Values from experiment

| compound | unit cell, experimental |
|---|---|
| RbEuS2 (R-3m) | a = 4.126 Å, c = 22.89 Å |
| LiPr2HO3 (Immm, powder, 298 K) | a = 3.51 Å, b = 3.707 Å, c = 12.727 Å |
| Co2Cr0.6Fe0.4Al (Fm-3m, L2_1 Heusler) | a = 5.727 Å |
| Li2NiSn3S8 (Fd-3m, spinel, Ni/Sn disordered on octahedral site, 300.15 K) | a = 10.475 Å |
| H4PbC4SO4 (Iba2, 180 K) | a = 9.059 Å, b = 19.294 Å, c = 7.548 Å, 11.78 Å³ per atom |
| Ag3Co(CN)6 (P-31m, powder, trigonal, 16 K) | c = 7.373 Å |
| MgGa1.97Bi0.03O4 (Fd-3m) | a = 8.292 Å |
| LiCr0.37Mn1.63O4 (Fd-3m) | a = 8.207 Å |